Laboratory data

Experiments find that BaZr0.9999Bi0.0001O3 (Pm-3m, diffuse reflectance) has a band gap of 4.9 eV.

Experiments find that Zn2Al0.015Ge0.985O4 (R-3, diffuse reflectance) has a band gap of 4.35 eV.

Experiment gives Xe (Fm-3m, Wannier fit to the exciton series in reflectivity, 6 K) a band gap of 9.3 eV.

Experiments find that Ba3(VO4)2 (R-3m, powder, diffuse reflectance) has a band gap of 3.8 eV.

Experiments find that Ga0.995B0.005Se (R3m, UV-Vis absorption, 300 K) has a band gap of 1.96 eV.

Experiment gives Ag3SBr (Pm-3m, film, cubic anti-perovskite, photothermal deflection spectroscopy) a band gap of 0.97 eV.

Experiment gives RhP2 (P21/c, one-figure value compiled from Landolt-Börnstein, 298 K) a band gap of 1.0 eV.

Experiments find that Lu0.5Yb0.5VO4 (I41/amd, diffuse reflectance) has a band gap of 3.66 eV.

Experiments find that BiSeBr (Pnma, film, band-edge photoluminescence peak at room temperature) has a band gap of 1.54 eV.

Experiments find that PbSe (Fm-3m, film, optical absorption) has a band gap of 0.29 eV.

Experiment gives BiI0.3Br0.7 (C2/m, synchrotron ARPES on (001) below 15 K) a band gap of 0.2 eV.

Experiments find that TiSe2 (P-3c1, film, 3 layers, ARPES, 10 K) has a band gap of 0.09 eV.

Experiment gives EuS (Fm-3m, powder, NaCl-type (B1), optical absorption, 300 K) a band gap of 1.72 eV.

Experiment gives Ca2Pb (Pnma, temperature dependence of resistivity) a band gap of 0.46 eV.

Experiments find that Cu1.97Zn0.98Ge0.09Si0.93Se4 (Pc, diffuse reflectance) has a band gap of 2.04 eV.

Experiment gives P (Cmce, black phosphorus (orthorhombic), scanning tunneling spectroscopy, 4.4 K) a band gap of 0.33 eV.